The forbidden gap is 0 eV for YbAlB₄, 3.65 eV for Pb₄(BO₃)₂SO₄, 0 eV for Mn₅SiB₂ and 0 eV for holmium nickel borocarbide (HoNi₂B₂C).